Laboratory data

composition & method & value [pm] \\
\hline
TiSe2 (P-3m1, 4.5 K): Apparent STM depth of a substitutional S atom below the surrounding Se atoms in the top layer of the TiSe2 (001) surface at 4.5 K (positive means S lies lower; approximate, independent of bias) & experiment & 14 \\
K5As2Au (P63/mmc): Au-P bond length in the linear P-Au-P anion when all As in K5AuAs2 is replaced by P (x = 1, K5AuP2); shorter than the Au-As bond of 246.0 pm in unsubstituted K5AuAs2 & experiment & 236.8 \\
Te2Br (Pnma, 293 K): Te-I bond length for I replacing Br (not Te) on the halogen site with the shorter bonds (Te1-I1) in Te2Br0.65I0.35; Te-Br on the same site of this crystal is 296.5 pm & experiment & 303.6 \\